What is the band gap of Nb3Bi? It has none, as it is a metal. Niobium diboride (NbB2) is metallic, so its band gap is 0 eV. Going from calcium pyroniobate to ytterbium niobate, the band gap rises from 4.3 eV to 4.9 eV. How wide is the band gap in BaNb2P2O11? It's around 3.55 eV. Niobium germanium carbide is a metallic conductor, and has no band gap. Niobium trialuminide is a metal, with no band gap. It takes 4.73 eV to lift an electron across the band gap of europium orthoniobate. La3NbO7 ($E_g$ = 3.9 eV) is a wide-gap material. What is the band gap of niobium digermanide? It has none, as it is a metal.